Values from experiment

- CaTiO3 (Pnma, powder, orthorhombic perovskite, Pnma setting, 200 K): unit cell (measured) a = 5.428 Å, c = 5.366 Å
- Li2Pt3B (P4332): unit cell (measured) a = 6.755 Å
- Ca2MnAl0.5Ga0.5O5 (Pnma): unit cell (measured) b = 15.164 Å
- NdGe2Rh2 (I4/mmm): unit cell (measured) a = 4.153 Å, c = 10.363 Å, 17.87 Å³ per atom
- C7H8CuN4S2 (P-1, 100 K): unit cell (measured) a = 7.668 Å, b = 8.251 Å, c = 8.861 Å
- EuIn2Au (Cmcm): unit cell (measured) a = 4.681 Å, b = 11.055 Å, c = 7.535 Å, 24.37 Å³ per atom
- Tm (P63/mmc): unit cell (measured) a = 3.538 Å, c = 5.555 Å, 30.10 Å³ per atom
- AsI3 (R-3): unit cell (measured) a = 7.208 Å, c = 21.436 Å, 40.19 Å³ per atom
- C6H14N4O4S2 (P-1, 100 K): unit cell (measured) a = 6.03 Å, b = 7.511 Å, c = 8.414 Å
- CrCl3 (R-3, rhombohedral layered, hexagonal setting, 225 K): unit cell (measured) a = 5.942 Å, c = 17.333 Å
- CuBi0.7Sb0.3S2 (Pnma): unit cell (measured) a = 6.095 Å, b = 3.873 Å, c = 14.525 Å
- FeHO2 (Pnma, 298 K): unit cell (measured) a = 9.913 Å, b = 3.013 Å, c = 4.58 Å, 8.55 Å³ per atom
- CsMnTe2 (I-4m2, powder): unit cell (measured) c = 15.527 Å
- Mg2BN2Cl (Pbca): unit cell (measured) a = 6.614 Å, b = 9.766 Å, c = 10.6 Å, 14.26 Å³ per atom
- CsBrF6 (R-3): unit cell (measured) a = 7.799 Å, c = 7.963 Å, 17.48 Å³ per atom
- Lu2CuB4O10 (P21/c): unit cell (measured) 8.85 Å³ per atom
- C7H8Cl2O4 (C2, 100 K): unit cell (measured) a = 14.253 Å, b = 8.979 Å, c = 9.711 Å
- Pr6Fe13Pb (I4/mcm): unit cell (measured) a = 8.106 Å, c = 23.565 Å, 19.35 Å³ per atom
- Nd2Tl (P63/mmc): unit cell (measured) a = 5.52 Å, c = 6.816 Å, 29.98 Å³ per atom
- Gd2SO2 (P-3m1): unit cell (measured) a = 3.851 Å, c = 6.664 Å, 17.12 Å³ per atom
- HfTl2PbS4 (C2/c, 296 K): unit cell (measured) 25.19 Å³ per atom
- C10H12N (P-1, 293 K): unit cell (measured) 9.43 Å³ per atom
- Na2RuO4 (P21/c, 293 K): unit cell (measured) 12.77 Å³ per atom
- Rb2LiPO4 (Cmc21, 296 K): unit cell (measured) a = 5.624 Å, b = 11.351 Å, c = 7.744 Å, 15.45 Å³ per atom
- C5H4O2N4 (P-1, 295 K): unit cell (measured) 11.40 Å³ per atom
- Al0.3V2Al20 (Fd-3m, CeCr2Al20-type cubic, 300 K): unit cell (measured) a = 14.516 Å
- C5H3ClNO2 (P-1, 250 K): unit cell (measured) 12.24 Å³ per atom
- LiCaCoF6 (P-31c, powder): unit cell (measured) a = 5.102 Å
- Li3BN2 (P42/mnm): unit cell (measured) a = 4.644 Å, c = 5.259 Å, 9.45 Å³ per atom
- Sm3Si2Ir2 (Cmcm): unit cell (measured) a = 4.097 Å, b = 10.593 Å, c = 13.275 Å, 20.58 Å³ per atom
- KIO2F2 (Pca21): unit cell (measured) a = 8.394 Å
- CoP2H13C2NO9 (P21/c): unit cell (measured) 8.95 Å³ per atom